The forbidden gap of Na6Si3S8O is 3.57 eV. With a forbidden gap of approximately 3.04 eV, Cu2SrSiS4 is a wide-gap material. Zn3(PS4)2 possesses a forbidden gap of 3.3 eV. For Ag3SbS3, the forbidden gap is 1.8 eV. RbCu2VS4 (E_g = 1.45 eV) is a semiconductor. For NaMo6S8, the forbidden gap is zero. Another example is LaYbS3, with a forbidden gap of 1.6 eV. Bi2Te1.584S1.416 and Cu2CdSnS4 have forbidden gaps of 0.2 and 1.38 eV, respectively. Pb3P2S8 has a forbidden gap of 2.4 eV.